Some typical values of the forbidden gap are 2.8 eV for NaIn0.9Fe0.1O2, 0 eV for KFe₂As₂, 0.53 eV for copper iron sulfide, 2.6 eV for yttrium orthoferrite, 0 eV for iron and 0 eV for PrFe₄As₁₂.